Laboratory data

In the laboratory, LiCrSi2O6 (P21/c, by neutron diffraction, for Cr) shows an ordered moment of 2.1 μB. According to lab measurements, CuMnSb (F-43m, cubic half-Heusler, for Mn) has an ordered moment of 3.9 μB. In the laboratory, Ba3TbRu2O9 (P63/mmc, 6-layer polytype, powder, for Tb, 2 K) shows an ordered moment of 6.8 μB. In the laboratory, Ni (Fm-3m, for Ni) shows an ordered moment of 0.6 μB. According to lab measurements, SeCuO3 (P21/c, monoclinic, for Cu, 1.5 K) has an ordered moment of 0.46 μB. According to lab measurements, Ba2PrCu3O7 (Pmmm, powder, for Pr) has an ordered moment of 0.74 μB. In the laboratory, Tb2Fe2Si2C (C2/m, powder, for Tb, 3 K) shows an ordered moment of 8 μB. In the laboratory, HO2Tb (P21/m, at 4.2 K, by neutron diffraction, on a powder, for Tb) shows an ordered moment of 8 μB. According to lab measurements, CeCu2Ge2 (I4/mmm, in an incommensurate, amplitude-modulated structure, at 1.6 K, by neutron diffraction, for Ce) has an ordered moment of 1.1 μB. According to lab measurements, Gd2InCu2 (P4/mbm, for Gd, 2 K) has an ordered moment of 7 μB. In the laboratory, Tb2Ir2O7 (Fd-3m, powder, cubic pyrochlore, for Tb, 1.5 K) shows an ordered moment of 5.2 μB. In the laboratory, La2Ni7 (P63/mmc, powder, hexagonal Ce2Ni7 type, for Ni) shows an ordered moment of 0.08 μB.